| Crystal | $E_g$ (eV) |
|---|---|
| Cu2PHO5 | 3.2 |
| C4H8N2O3 | 4.95 |
| CH4N2O | 6.18 |
| benzene (C6H6) | 8.0 |
| BaHf0.176Zr0.824S3 | 1.88 |
| NaHfCuS3 | 1.5 |
| BaHf0.331Zr0.669S3 | 1.88 |
| Hf0.3Ti0.7Se2 | 0.1 |
| Hf3Ge2 | 0 |
| HfOsP | 0 |